NiS2 (Pa-3, cubic pyrite): insulator-to-metal transition, approximate | lab-measured | value 30 kbar
K (Im-3m, 295 K): Pressure at which potassium transforms from bcc to fcc (K-II) on compression at room temperature; fcc is the stable phase above it | lab-measured | value 114 kbar
Cs3C60 (Fm-3m, powder, face-centred cubic, merohedrally disordered): first-order magnetic insulator to superconductor (Mott) transition | lab-measured | value 3.5 kbar
MnSi (P213): disappearance of long-range helimagnetic order (helimagnetic to paramagnetic) | lab-measured | value 14.8 kbar